Al0.2Ga1.8O3 has a wider bandgap (4.79 eV) than KLaTiO4 (4.09 eV).